Another example is BaIn2O4, with a forbidden gap of 2.8 eV. The conduction band of NaInS1.5Se0.5 lies 2.89 eV above its valence band. The forbidden gap is 2.16 eV in CsInTe2, against 1.69 eV in In1.6Ga0.4HgSe4. Consider Ga0.938In0.062As0.059Sb0.941, which has a forbidden gap of 0.64 eV. In3GaAs4 and GaInO3 have forbidden gaps of 0.57 and 3.3 eV, respectively. LuIn3 has a forbidden gap of 0 eV. It is a metal. LiGa0.55In0.45Te2 (Eg = 1.84 eV) is a semiconductor. The forbidden gap of Al0.08In1.92Se3 is around 1.8 eV.